Band-gap energy
- lanthanum molybdenum sulfide: 0 eV
- Bi₂Mo₂O₉: 3.1 eV
- Sr₂CaMoO₆: 2.7 eV
- Mo₃Ru: 0 eV
- SiMo₃: 0 eV
- Mo₆S₈: 0 eV